The conduction band of Rb2HC3N3O3 lies approximately 4.96 eV above its valence band.

E_g(C2H8CdI2N4S2) = 3.83 eV.